| Compound | Forbidden gap (eV) |
|---|---|
| hafnium(IV) selenide (HfSe2) | 1.13 |
| FeAsSe | 0.6 |
| LiIn2CuSe4 | 1.5 |
| tin hexaselenohypodiphosphate (Sn2P2Se6) | 1.73 |
| BaBiSe3 | 0.9 |
| calcium monoselenide | 3.85 |